Table 8. Band gap of some solids
Material	$E_g$ (eV)
MnO	3.6
MnP4 (C2/c)	0.28
CaMnGe2O6	3.44
Mn2P	0
Zn0.25Mn0.75Ga2Se4	2.52
Lu2NiMnO6	1.56
LaOMnAs	1.07
Co2MnGa	0
MnCd4Te5	1.72
MnTa4S8	0